formula	unit cell (experimental)
LiBa0.995Eu0.005H3 (Pm-3m)	a = 4.02 Å
Cu0.8Fe0.2 (Fm-3m)	a = 3.62 Å
Pr2Fe2Se2O3 (I4/mmm, powder, 295 K)	a = 4.04 Å
Nb4N5 (I4/m)	a = 6.87 Å, c = 4.3 Å, 11.3 Å³ per atom
Nb0.2Ti0.8Se2 (P-3m1)	a = 3.53 Å, c = 6.05 Å
C5H5N (Fdd2, 120 K)	a = 13.47 Å, b = 19.39 Å, c = 6.32 Å, 9.4 Å³ per atom
Fe3C10SeO10 (P21/c)	15.6 Å³ per atom
Sr0.9955Pr0.003ZrO3 (Pnma)	a = 5.8 Å, b = 8.21 Å, c = 5.8 Å
TbInAu2 (Fm-3m)	a = 6.91 Å, 20.6 Å³ per atom
TiNi (P21/m)	13.7 Å³ per atom
C3H7O3N2 (P21/c, 297 K)	9.4 Å³ per atom
Cs2V4Zn4O15 (C2/c, 273 K)	17.2 Å³ per atom